Band gap
- In0.91Ga0.09As: 0.47 eV
- UNi2In: 0 eV
- In4S5: 0.9 eV
- Zn2In2O5: 2.9 eV